Reported measurements

Experiments find that Ce2RhIn8 (P4/mmm, roughly, in the paramagnetic state, above the Néel temperature, from the heat capacity, on a single crystal) has a Sommerfeld coefficient of 800 mJ/(mol K²).
Experiments find that AgAs2La (Pbcm, from 2 to about 6 K, from the heat capacity, on a single crystal) has a Sommerfeld coefficient of 1.2 mJ/(mol K²).
Experiment gives TaPbSe2 (P-6m2, from the heat capacity, on a single crystal) a Sommerfeld coefficient of 5.96 mJ/(mol K²).
Experiments find that CeRhIn5 (P4/mmm, roughly, in a crystal that orders antiferromagnetically at 3.8 K) has a Sommerfeld coefficient of 50 mJ/(mol K²).
Experiment gives CaNi2As2 (I4/mmm, from 2 to 10 K, from the heat capacity, on a single crystal) a Sommerfeld coefficient of 9.3 mJ/(mol K²).
Experiment gives EuNi2P2 (I4/mmm, at a low temperature, from the heat capacity, on a single crystal) a Sommerfeld coefficient of 93 mJ/(mol K²).
Experiment gives USbTe (P4/nmm, from the heat capacity, on a single crystal) a Sommerfeld coefficient of 40 mJ/(mol K²).